Cs2SnCl2.57Br3.43
Band gap: 3.51 eV

Cs2CdGe3Se8
Band gap: 2.49 eV

Cs3Sb1.86Bi0.14Cl9
Band gap: 2.88 eV

CsCdCeSe3
Band gap: 2.4 eV

CuRh2Se4
Band gap: 0 eV

Cu2Ga4Te7
Band gap: 1.04 eV

red copper oxide
Band gap: 2.1 eV

BaCeCuS3
Band gap: 1.8 eV

Sr2InO3CuSe
Band gap: 1.88 eV

copper tantalum nitride (CuTaN2)
Band gap: 1.5 eV